Experimental results

## ZrO2 (P42/nmc, film): Upper limit of Ta on the Zr sites for which annealed (Zr,Ta)O2 thin films crystallise tetragonal; with more Ta than this cation fraction they are orthorhombic (Pbc21)
Lab-measured results
value: 0.19 Ta/(Ta+Zr) atomic fraction